| Compound | Band gap (eV) |
|---|---|
| Sr2MnGe2OS6 | 3.2 |
| BaGe2 | 1.0 |
| BaCdGeSe4 | 1.77 |
| Zn0.9Ge0.9Ga0.2N2 | 3.05 |